How wide is the energy gap in Cs₂HfCl₆? It's approximately 5.6 eV.

Consider Cs₄CuSb₂Cl₁₂, which has an energy gap of around 1.0 eV.

How wide is the energy gap in Cs3Sb1.7Bi0.3Cl9? It's 2.85 eV.

Cr₂N is a metal, with no energy gap.